Table 7. Forbidden gap of some solids
Material	E_g (eV)
RuAsS	1.2
CrAs	0
KSnAsS5	2.11
RhAs2	1.15